Sr₂ZnGe₂OS₆ is a wide-gap material with a forbidden gap of approximately 3.3 eV.

Zn₃WN₄ has a 4.0 eV forbidden gap.

Cu2ZnSn0.3Ge0.7S4 has a 1.98 eV forbidden gap.

Take the forbidden gap of ZnTa₂O₆ to be approximately 4.36 eV.